Some typical values of the band gap are 0.8 eV for Ca3GeO, 0 eV for Pb3Ca, 1.83 eV for CaFeSeO (Pnma), 7.0 eV for dicalcium magnesium disilicate, 2.36 eV for Ca2Sb2O2S3 and 3.4 eV for CaLa2Ti3O10.